Au5Al2
Forbidden gap: 0 eV

Yb3In3Ge2Au
Forbidden gap: 0 eV